Band gap
- ZrIrSb: 1.9 eV
- Ca5Ga2Sb6: 0.43 eV
- Cs3Sb0.96Bi1.04Cl9: 2.83 eV
- yttrium platinum antimonide: 0.16 eV
- HgSb4S8: 1.68 eV
- NaSbSe2: 1.3 eV
- Yb(MnSb)2: 0.4 eV
- indium monoantimonide: 0.17 eV
- Ti0.95Sb0.05O2: 3.1 eV
- Sb2Se1.5Te1.5: 0.09 eV